For Li₂ZnSnSe₄, E_g = 2.0 eV. ZnCu1.6Ag0.4SnSe4 (E_g = 0.95 eV) is a semiconductor. What is the energy gap of BiPdSe? It has none, as it is a metal. It takes approximately 2.47 eV to lift an electron across the energy gap of Li₂BaSiSe₄. ZnSe is a semiconductor whose energy gap is 2.7 eV. Another example is Cu₂EuGeSe₄, with an energy gap of 1.74 eV.